For Cu₂PbO₂, the band gap is 1.7 eV. The band gap in Pb₁₄As₆S₂₃ amounts to 1.38 eV. $E_g$(Pb₂GeSe₄) = 1.42 eV. The valence and conduction bands of Sr1.31Pb0.69GeSe4 are separated by about 1.65 eV. How wide is the band gap in Pb0.85Sn0.15Te? It's approximately 0.11 eV. For PbSb, the band gap is zero.